V3Ni has a bandgap of 0 eV. It is a metal.

Sr2Ni0.8Zn0.2TeO6 (E_g = 3.76 eV) is a wide-gap material.